Table 1. Forbidden gap of some solids
Material	$E_g$ (eV)
Ce6Si4S17	2.56
cerium orthoniobate (CeNbO4)	3.25
CeCoSi3	0
CeNi9Si4	0
CeCo3B2	0
CeCd3P3	0.75
CeIr3B2	0
CeCu2Si2	0
ZnCe6Si2S14	1.8
cerium monosulfide	0